For Ni3Bi2S2, the gap is zero. Zr2SC is metallic, so its gap is 0 eV.